SrHgGeSe₄ is known to have a band gap of 2.42 eV. Na₂In₂GeS₆ possesses a band gap of approximately 3.17 eV. Nb₂GeC is a metal, with no band gap. GeSe₂'s band gap is 2.5 eV. Cu2CdGeS3.2Se0.8 is a semiconductor. Its band gap is 1.88 eV. Na₂In₂GeSe₆ is a semiconductor. Its band gap is around 2.47 eV.